The band gap of GaSb is 0.7 eV.

GaPt is metallic, so its band gap is 0 eV.

CdGa2O4 is a wide-gap material with a band gap of about 3.5 eV.

Mn2CoGa is a metal, with no band gap.

What is the band gap of Ga0.6In0.4Sb? It is approximately 0.4 eV.

(Al0.11Ga0.89)2O3 is a wide-gap material. Its band gap is about 4.88 eV.

For Dy4GaSbS9, the band gap is 2.58 eV.

What is the band gap of NdGa2? It has none, as it is a metal.

CdGaInS4 exhibits a band gap of 2.58 eV.

FeC2(SN)2's band gap is 3.2 eV.